{"formula": "Hf0.005Pt0.995 (Fm-3m)", "source": "measured", "unit cell": "a = 3.93 Å"}
{"formula": "C38H40Cl6N6O2S2 (P-1, 173 K)", "source": "measured", "unit cell": "a = 8.37 Å, b = 10.03 Å, c = 14.09 Å"}
{"formula": "LiBeH5N2F4 (Pna21)", "source": "measured", "unit cell": "a = 9.81 Å, b = 8.8 Å, c = 5.14 Å, 8.5 Å³ per atom"}
{"formula": "LiMnCrF6 (P321, powder)", "source": "measured", "unit cell": "a = 8.65 Å"}
{"formula": "H3CN2O (C2/c, 295 K)", "source": "measured", "unit cell": "7.7 Å³ per atom"}
{"formula": "Sr2RuO4 (I4/mmm, 295 K)", "source": "measured", "unit cell": "a = 3.87 Å, c = 12.75 Å"}
{"formula": "SiC (Cmc21, orthorhombic 6O polytype)", "source": "measured", "unit cell": "a = 3.08 Å, b = 5.33 Å, c = 15.12 Å"}